Measured properties

[lab-measured] FeBr2 (P-3m1): Exchange constant 2J' coupling an Fe spin to the adjacent Fe layer along c, as a frequency (energy/h), from measured spin waves described by an effective S = 1 Hamiltonian; negative favours antiparallel layers (uncertainty 0.005 THz): value = -0.06 THz
[lab-measured] Bi (R-3m, film, 16 nm, 295 K): Frequency of the Bi-Sb A1g local vibration with 36% of the Bi replaced by Sb, in a 16 nm film at room temperature: value = 3.63 THz